compound	value (experimental) [Ta fraction x]
MoSe2 (P63/mmc, powder): Highest Ta fraction x at which Mo1-xTaxSe2 annealed at 1000 C keeps the 2H stacking of MoSe2, with x sampled in steps of 0.1; from x = 0.3 to 0.9 the solid solution has 3R stacking	0.2